Triniobium octachloride (Nb3Cl8) is known to have a band gap of 1.12 eV.

The conduction band of Na2Nb4O11 lies around 3.6 eV above its valence band.